UIr₂Zn₂₀ has a band gap of 0 eV. It is a metal. ZnMoO₄ is characterized by a band gap of approximately 3.22 eV. ZnSnP₁₄ is a semiconductor whose band gap is about 1.6 eV. What is the band gap of Cu₂ZnGeS₄ (orthorhombic)? It is around 2.1 eV. The band gap of Na₂ZnGe₂S₆ is 3.25 eV. The conduction band of Ba₂ZnS₃ lies about 3.18 eV above its valence band.